| Material | Band-gap energy (eV) |
|---|---|
| zirconium monoarsenide (ZrAs) | 0 |
| Zr5Si3 | 0 |